For Ba2SnS5, Eg = 2.38 eV.

Eg(Cs2ZnSn3Se8) = 2.12 eV.

Sn1.03Te has a bandgap of around 0.21 eV.

U3Au3Sn4 is a metal, with no bandgap.

Another example is Tl4SnSe4, with a bandgap of 1.5 eV.

Consider MgSn(OH)6, which has a bandgap of 4.09 eV.